With a gap of 3.1 eV, Al2Se3 is a wide-gap material. Ga0.6In1.4Se3 possesses a gap of 2.09 eV. Cs2ZnSn3Se8 is a semiconductor with a gap of 2.12 eV. YVSe2O8 possesses a gap of about 2.7 eV.